Values from experiment

compound & method & magnetic order \\
\hline
TiFe2 (P63/mmc, collinear) & experiment & antiferromagnetic \\
Ho3Cu4Ge4 (Immm, by neutron diffraction, on a powder) & experiment & antiferromagnetic \\